With a band gap of 0.34 eV, PbTe0.45Se0.35S0.2 is a narrow-gap material. Eg(CsInSn2Se6) = 1.78 eV. The accepted value for the band gap of Sr2Sb2Se3O2 is approximately 1.72 eV. Another example is SnSe0.8Te0.2, with a band gap of approximately 0.6 eV. It takes 3.57 eV to lift an electron across the band gap of lithium gallium diselenide. La3Se4 has a band gap of 0 eV. It is a metal. Bismuth selenoiodide possesses a band gap of 1.32 eV. SnS1.4Se0.6 exhibits a band gap of approximately 1.65 eV. In0.8Ga1.2HgSe4 has a 1.89 eV band gap. Nb3Se12I is characterized by a band gap of 0.2 eV.